SnTe(PbSe)4 is a narrow-gap material. Its bandgap is 0.14 eV. The conduction band of Te2Br lies about 0.6 eV above its valence band. For Rb2TeBr6, the bandgap is 2.19 eV. The bandgap of CsZnErTe3 (2.12 eV) is narrower than that of CsAgTeS3 (2.4 eV). The valence and conduction bands of Tl2Te3 are separated by about 0.7 eV. Pd1.5Te2 has a bandgap of 0 eV. It is a metal. Al2Te3 has a bandgap of about 2.5 eV. Going from Sb2Se1.5Te1.5 to Bi1.1Sb0.9Te2S, the bandgap rises from 0.09 eV to 0.36 eV.